CePd2Al3 is a metallic conductor, and has no band gap. Take the band gap of CeO2 to be 3.2 eV. CeRh2Si2 is a metal, with no band gap. Ce2TeO2 possesses a band gap of approximately 2.1 eV. The conduction band of K4Ce2Ta10O30 lies approximately 2.3 eV above its valence band. CeRu4P12 (E_g = 0.08 eV) is a narrow-gap material.